Experimental results

As measured, LaH18C3S3O18F9 (P63/m) is found to have a unit cell of a = 13.99 Å, c = 7.444 Å, 12.13 Å³ per atom.
SrPt4As6 (C2/c) was studied experimentally, and its unit cell equals b = 8.321 Å.
SiI4 (Pa-3) was studied experimentally, and its unit cell equals a = 11.98 Å, 42.98 Å³ per atom.
As measured, Tb2Pd2Mg (P4/mbm) is found to have a unit cell of a = 7.626 Å.